{"formula": "Zn1.12Sn0.88N2 (P63mc)", "source": "lab-measured", "electron affinity [eV]": 4.1}
{"formula": "CsK2Sb (Fm-3m, film)", "source": "lab-measured", "electron affinity [eV]": 0.7}
{"formula": "Ar (Fm-3m, film)", "source": "lab-measured", "electron affinity [eV]": -0.4}
{"formula": "Cu2O (Pn-3m, cuprite)", "source": "lab-measured", "electron affinity [eV]": 3.2}
{"formula": "CdSe (P63mc)", "source": "lab-measured", "electron affinity [eV]": 4.87}
{"formula": "SnS2 (P-3m1, (001) face, 2H polytype, hexagonal layered, 300 K)", "source": "lab-measured", "electron affinity [eV]": 4.16}
{"formula": "C (Fd-3m, (100) face)", "source": "lab-measured", "electron affinity [eV]": 0.5}
{"formula": "CuInSe2 (I-42d, chalcopyrite)", "source": "lab-measured", "electron affinity [eV]": 4.26}